- LiInS2 (Pna21, at 1064 nm, least principal value, 293 K): refractive index (measured) 2.1288
- Ba2Si3O8 (P21/c, powder, at 656 nm, middle principal value): refractive index (measured) 1.622
- Na0.5Bi0.5TiO3 (R3c, at 2066 nm): refractive index (measured) 2.346
- BaBr2O7H2 (C2/c, powder, at 589 nm, least principal value): refractive index (measured) 1.65
- BaCO3 (Pnma, powder, at 589 nm, least principal value): refractive index (measured) 1.53
- CaSi2(BO4)2 (Pnma, at 589 nm, greatest principal value): refractive index (measured) 1.636
- NaBr (Fm-3m, at 589.3 nm): refractive index (measured) 1.6412
- Y3Ga5O12 (Ia-3d, at 1086.7 nm): refractive index (measured) 1.916
- Fe0.7Mg0.2Mn0.1O2H2 (P-3m1, at 589 nm, in the basal plane): refractive index (measured) 1.707
- Y3Al5O12 (Ia-3d, at 1970 nm): refractive index (measured) 1.801
- Zn(GaO2)2 (Fd-3m): refractive index (measured) 1.91
- Rb2PtF6 (P-3m1, powder, at 589 nm, along c): refractive index (measured) 1.512
- K3NaS2O8 (P-3m1, powder, at 589 nm, along c): refractive index (measured) 1.499
- MgSiO3 (Pbca, powder, at 589 nm, middle principal value): refractive index (measured) 1.653
- CaCO3 (R-3c, powder, at 589 nm, along c): refractive index (measured) 1.487
- Na2SO4 (Fddd, at 589 nm, greatest principal value): refractive index (measured) 1.485
- Hg3Te2Cl2 (I213, at 700 nm): refractive index (measured) 2.68
- KI (Fm-3m, at 589 nm, 293 K): refractive index (measured) 1.6664
- Ca2SiO4 (Pnma, powder, at 589 nm, least principal value): refractive index (measured) 1.642
- Na2CrO4 (Cmcm, powder, at 589 nm, greatest principal value): refractive index (measured) 1.788
- Rb2CuCl4(H2O)2 (P42/mnm, at 589 nm, along c): refractive index (measured) 1.621
- ZnO (P63mc, film, at 630 nm, wurtzite): refractive index (measured) 1.9
- CaAl2(SiO4)2 (P-1, at 589 nm, greatest principal value): refractive index (measured) 1.588
- SiC (P63mc, at 546.1 nm, in the basal plane): refractive index (measured) 2.648
- ZnS (F-43m, at 671 nm): refractive index (measured) 2.34
- Mg0.063Zr0.063Al0.874N (P63mc, at 400 nm, wurtzite, in the basal plane, 300 K): refractive index (measured) 2.254
- NiO (R-3m, at 620 nm): refractive index (measured) 2.33
- K2CO3 (P21/c, at 589 nm, middle principal value): refractive index (measured) 1.531
- Zn0.95Fe0.05Al2O4 (Fd-3m, doped, at 589.3 nm, gahnite): refractive index (measured) 1.7995
- CaMoO4 (I41/a, at 2000 nm, along c): refractive index (measured) 1.9457
- TeO2 (P41212, at 639 nm, alpha-TeO2 (paratellurite), in the basal plane): refractive index (measured) 2.2565
- K3NaFeCl6 (R-3c, at 589.3 nm, along c): refractive index (measured) 1.589